Tl5Te3 is a metal (Eg = 0 eV). Take the band gap of thallium(I) sulfide (Tl2S) to be approximately 1.2 eV. Tl7Sb2 is a metal, with no band gap. Another example is Tl2SnSe3, with a band gap of around 1.3 eV. Tl6SI4 is characterized by a band gap of 2.04 eV. The conduction band of HgTlS2 lies 1.28 eV above its valence band. TlBiP2S6 is a semiconductor with a band gap of 1.81 eV. Eg(Tl0.9In0.9Sn0.1Se2) = 1.66 eV. In0.75Tl0.25 is a metal, with no band gap. How wide is the band gap in thallium(I) chloride? It's approximately 3.2 eV.